K2Cu2Sn2Se6 is a semiconductor. Its band gap is around 1.04 eV. Potassium metal (K) is a metal, with no band gap. Potassium fluorosilicate is characterized by a band gap of approximately 9.6 eV. CeIr5 has no band gap: it is a metal. For TaIrSn, E_g = 2.4 eV. E_g(iridium triiodide) = 1.49 eV. UPt4Ir is metallic, so its band gap is 0 eV. V3Ir has no band gap: it is a metal. Bismuth iridate (Bi2Ir2O7) has a band gap of 0 eV. It is a metal. Ir2Si2Th is a metallic conductor, and has no band gap.